CsGdZnS3 has a 3.7 eV band gap.

The accepted value for the band gap of CsCdSmSe3 is approximately 2.47 eV.

Going from CsLa2Ti2NbO10 to Cs2LiYCl6, the band gap rises from 3.85 eV to 7.5 eV.

The band gap is 4.63 eV in Cs2SnCl5.77Br0.23, against 1.02 eV in Cs2TiI6.

The valence and conduction bands of Cs2LiVO4 are separated by approximately 3.7 eV.

Cs3Bi0.96Sb1.04Br9 has a 2.47 eV band gap.

What is the band gap of Cs? It has none, as it is a metal.

The accepted value for the band gap of Cs2TeBr6 is about 2.2 eV.